The forbidden gap is 4.95 eV for NaH3(SeO3)2, 1.65 eV for CuGa0.95In0.05Se2, 1.1 eV for AgIn5Se8 and 1.8 eV for Se (hexagonal).